Experimental results

[experimental] K2Ta3Cl9 (C2/m, 293 K): unit cell = 25.3 Å³ per atom
[experimental] Li0.75Ag0.25AlSe2 (Pna21): unit cell = a = 6.85 Å, b = 8.27 Å, c = 6.57 Å
[experimental] Er5Pd2In4 (Pbam, powder, 295 K): unit cell = a = 17.98 Å, b = 7.95 Å, c = 3.6 Å
[experimental] NdZnB5O10 (P21/c): unit cell = 9.2 Å³ per atom
[experimental] RbCdCO3F (P-6c2): unit cell = a = 5.21 Å, c = 9.06 Å
[experimental] Ge0.4Sn0.6Bi4Te7 (P-3m1, 300 K): unit cell = a = 4.38 Å, c = 23.97 Å
[experimental] UAl2 (Fd-3m): unit cell = a = 7.74 Å
[experimental] CrTe2 (P-3m1, 1T): unit cell = a = 3.79 Å, c = 6.1 Å
[experimental] Fe2SiO4 (Fd-3m, powder): unit cell = a = 8.23 Å
[experimental] Ca2SiO4 (Pnma, powder, gamma orthorhombic, Pnma setting): unit cell = a = 11.21 Å, b = 6.76 Å, c = 5.08 Å
[experimental] LaZn (Pm-3m): unit cell = a = 3.76 Å
[experimental] LaCo2AsN (Cmcm, powder, 300 K): unit cell = a = 3.76 Å, b = 11.17 Å, c = 7.02 Å